Table 6. Forbidden gap of some solids
Material	$E_g$ (eV)
ditin trisulfide	1.1
Li2CdSnSe4	2.2
K2Sn2S5	2.36
U3Ni3Sn4	0
Mn3Sn	0
ZnCu1.6Ag0.4SnSe4	0.95
tin(II) bromide (SnBr2)	3.4
HgSn	0
Pb0.93Sn0.07Te	0.16
Sn0.97Ni0.03O2	3.76